For FePSe3, the band gap is around 1.3 eV. The valence and conduction bands of CeFe4P12 are separated by around 0.13 eV.